Energy gap
- HfS0.4Se1.6: 1.35 eV
- thallium indium sulfide (TlInS2): 2.2 eV